CsPbBr0.3Cl2.7 exhibits a bandgap of 2.86 eV. For Pb2.8SBr1.8I1.9, the bandgap is approximately 2.29 eV. $E_g$(HgBr2) = 3.6 eV. For Cs2SnI5.28Br0.72, the bandgap is about 1.29 eV.